Measured properties

By experiment, one obtains for SrCO3 (Pnma) a longitudinal speed of sound of 5.3 km/s.